Li0.95Zn0.05Ge1.95Ga0.05N3 is characterized by an energy gap of 3.81 eV.

Zn0.9Ga0.1N0.1O0.9 has a 2.82 eV energy gap.

It takes 4.2 eV to lift an electron across the energy gap of SrSiN2.

Nb4N3 is a metallic conductor, and has no energy gap.

Mn0.55Zn0.45GeN2 is characterized by an energy gap of about 2.6 eV.

Ca2InN is metallic, so its energy gap is 0 eV.

What is the energy gap of SrSi2O2N2? It is 5.88 eV.

What is the energy gap of C5H6ClN3O2? It is 2.87 eV.

Consider Li0.5Zn0.5Ge1.5Ga0.5N3, which has an energy gap of around 3.27 eV.

Zn0.51Ga0.49N0.49O0.51 is known to have an energy gap of around 2.65 eV.